For silver bismuthate, Eg = 0.87 eV.

Consider lanthanum lutetium oxide, which has a forbidden gap of around 5.6 eV.

How wide is the forbidden gap in nickel tungsten oxide? It's approximately 2.97 eV.

For V2PbO6, Eg = 2.6 eV.

With a forbidden gap of 4.42 eV, Zn4B6O12Se is a wide-gap material.

Eg(La2MoO6) = 3.65 eV.